The band gap is 2.01 eV for Ca₅As₂(NH)₂ and 3.46 eV for CaBi₂Nb₂O₉.